Going from Pb0.97Sn0.03Se to HgCr2Se4, the bandgap rises from 0.24 eV to 0.84 eV.

K2ZnSe2 has a bandgap of approximately 3.4 eV.

Another example is Cs2HgSe2, with a bandgap of 2.9 eV.

Hg4BiSe2Cl5 has a bandgap of 2.53 eV.

HfSe2 is a semiconductor. Its bandgap is 1.13 eV.

It takes 0.32 eV to lift an electron across the bandgap of Y4Ti(SeO)4.

Take the bandgap of ZnCu1.6Ag0.4SnSe4 to be 0.95 eV.

Cu3PSe4's bandgap is around 1.35 eV.

Pb0.94Sn0.06Se0.94Te0.06 is a narrow-gap material whose bandgap is around 0.16 eV.